Praseodymium orthovanadate has a 3.06 eV band gap. Pentavanadium trisilicide is metallic, so its band gap is 0 eV. Another example is BaTa₂V₂O₁₁, with a band gap of about 2.36 eV. With a band gap of 2.66 eV, DyV₂BiO₈ is a semiconductor. The band gap of BiZn₂VO₆ is 2.4 eV. U₃Ni₃Sb₄ is a narrow-gap material whose band gap is approximately 0.27 eV. UPt is a metal (E_g = 0 eV). UIr₃ is a metallic conductor, and has no band gap. UMn₂ is metallic, so its band gap is 0 eV. For UPt₂Sn, the band gap is zero.